What is the band gap of yttrium oxide fluoride (YOF)? It is about 7.2 eV. Aluminum trifluoride is an insulator with a band gap of 11.0 eV. How wide is the band gap in potassium calcium fluoride? It's approximately 10.86 eV. CsIO2F2 (Eg = 4.5 eV) is a wide-gap material. Cesium europium tribromide (CsEuBr3)'s band gap is about 2.9 eV. The band gap of EuMn2P2 (0.68 eV) is narrower than that of Eu(CdP)2 (1.23 eV). Take the band gap of EuScCuS3 to be 1.63 eV. Eu(MgBi)2 is characterized by a band gap of about 0.3 eV. Europium (Eu) is a metallic conductor, and has no band gap.